Values from experiment

[measured] CaMnBi2 (P4/nmm, by neutron diffraction, on a powder): direction of the moments = along c
[measured] ErCl3 (C2/m, down to 45 mK, by neutron diffraction, on a powder and a single crystal): direction of the moments = in the plane of the honeycomb layers
[measured] Ca2FeClO3 (P4/nmm, at 4 K, by neutron powder diffraction, on a polycrystal): direction of the moments = in the basal plane
[measured] LiVCuO4 (Imma, the moments forming a planar spiral, at 0.6 K, by nuclear magnetic resonance, on a single crystal): direction of the moments = in the plane perpendicular to the 8.76 Å axis
[measured] HoB2C2 (P4/mbm, below 4.5 K, by neutron diffraction, on a powder): direction of the moments = in the basal plane
[measured] BaNiF4 (Cmc21, at 4.2 K, by neutron diffraction, on a powder): direction of the moments = along the 14.5 Å axis
[measured] CeSi2Ag2 (I4/mmm): direction of the moments = along a
[measured] BaCr2As2 (I4/mmm, at 2 K, by neutron diffraction, on a powder): direction of the moments = along c